Energy gap
- LaCuGa3: 0 eV
- UCu2Si2: 0 eV